Some typical values of the band gap are 1.75 eV for Cs1.96K0.04AgBiBr6, 1.55 eV for Ba2BiInS5, 1.7 eV for BiCoO3, 0.62 eV for BiTeBr, 3.2 eV for BiOIO3 and 3.46 eV for CaBi2Nb2O9.